{"formula": "PbSe (Fm-3m, 4 K): Hydrostatic pressure coefficient dEg/dP of the direct L-point band gap of rock-salt PbSe at 4 K (negative: the gap narrows under compression)", "source": "experimental", "value [1e-6 eV/bar]": -8.7}
{"formula": "GaS (P63/mmc, 77 K): Pressure coefficient dE/dP of the direct exciton of bulk GaS under hydrostatic pressure (not biaxial strain), up to 6 kbar at 77 K; negative means a redshift on compression; uncertainty 0.5", "source": "experimental", "value [1e-6 eV/bar]": -2}